| Crystal | E_g (eV) |
|---|---|
| Pb2Ti4O9F2 | 3.0 |
| SrTiN2 | 1.63 |
| Zn2TiO4 | 3.44 |
| CeTi2O6 | 2.7 |
| Ti0.9375V0.0625O2 | 2.91 |
| Ca0.98Mg0.02TiO3 | 3.44 |